Consider BiSeI, which has a band gap of approximately 1.32 eV.

Eg(AgBiO3) = 0.87 eV.

With a band gap of approximately 1.79 eV, BiOI is a semiconductor.

The conduction band of ZnBi2O6 lies 1.8 eV above its valence band.

DyV2BiO8's band gap is approximately 2.66 eV.

What is the band gap of BiS2? It is 1.1 eV.